[experimental] ErTa7O19 (P-6c2, 100 K): unit cell = a = 6.2 Å, c = 19.86 Å
[experimental] AlNi0.52Cu0.48 (Pm-3m): unit cell = a = 2.91 Å
[experimental] Rb2MnS2 (Ibam): unit cell = a = 7.12 Å, b = 13.14 Å, c = 6.29 Å, 29.4 Å³ per atom
[experimental] K2NaInSb2 (Cmce): unit cell = a = 14.03 Å, b = 16.4 Å, c = 7.01 Å
[experimental] La2CN3Cl (Cmmm, 293 K): unit cell = a = 9.63 Å, b = 13.39 Å, c = 3.96 Å, 18.2 Å³ per atom
[experimental] LiNd2Si2 (P4/mbm): unit cell = a = 7.37 Å, c = 4.24 Å
[experimental] Ag4TeSO4 (P213, powder): unit cell = a = 8.63 Å
[experimental] NaSeCN (Pnma): unit cell = a = 8.17 Å, b = 7.06 Å, c = 5.72 Å
[experimental] ScAuSn (F-43m): unit cell = a = 6.42 Å
[experimental] GaHO2 (Pnma): unit cell = a = 9.78 Å, b = 2.97 Å, c = 4.52 Å, 8.2 Å³ per atom
[experimental] Fe3.04Pd4.96 (P4/mmm): unit cell = a = 3.85 Å, c = 3.75 Å
[experimental] SbBr3 (P212121): unit cell = a = 4.42 Å, b = 10.12 Å, c = 12.3 Å, 34.4 Å³ per atom
[experimental] AmI2 (P21/c): unit cell = 41.7 Å³ per atom
[experimental] Cu3SbS3 (I-43m): unit cell = a = 10.3 Å, 19.5 Å³ per atom
[experimental] As3Pb2ClO6 (Pnma): unit cell = a = 19.51 Å, b = 5.37 Å, c = 8.19 Å, 17.9 Å³ per atom
[experimental] CsP2H5O6 (C2/c, 150 K): unit cell = 13.2 Å³ per atom
[experimental] MnFeAs (P-62m): unit cell = a = 6.26 Å, c = 3.54 Å, 13.4 Å³ per atom
[experimental] AlH3O3 (P21/c): unit cell = 7.5 Å³ per atom
[experimental] Tb3Co3Al (Cmcm, polycrystal, 295 K): unit cell = a = 4.1 Å, b = 10.12 Å, c = 13.03 Å
[experimental] Nb2S3O14 (Pna21, 153 K): unit cell = a = 9.96 Å, b = 11.8 Å, c = 8.61 Å, 13.3 Å³ per atom
[experimental] C10H9AuBrNS (P-1, 223 K): unit cell = 12.2 Å³ per atom
[experimental] CuH16C4N6Cl4 (C2/c, 293 K): unit cell = 11.1 Å³ per atom
[experimental] K2SiF6 (Fm-3m): unit cell = a = 8.14 Å
[experimental] Fe3Si (Fm-3m): unit cell = a = 5.66 Å, 11.3 Å³ per atom
[experimental] C3H5N9 (P-1, 150 K): unit cell = a = 4.94 Å, b = 5.91 Å, c = 12.11 Å
[experimental] CsCa0.98Tm0.02Br3 (Pm-3m): unit cell = a = 5.7 Å
[experimental] Bi2TeI (C2/m, monoclinic layered): unit cell = a = 7.59 Å, b = 4.38 Å, c = 17.74 Å
[experimental] Ti(CuSe)4 (F-43c, 300 K): unit cell = a = 11.29 Å
[experimental] Ba5P5I3 (C2/m): unit cell = 35.3 Å³ per atom
[experimental] C22H18N4O6S2 (P21/c, 123 K): unit cell = a = 14.15 Å
[experimental] NaC6O3N3H15Br (P31c, 153 K): unit cell = a = 8.05 Å, c = 8.9 Å, 8.6 Å³ per atom
[experimental] EuZn (Pm-3m): unit cell = a = 3.81 Å, 27.6 Å³ per atom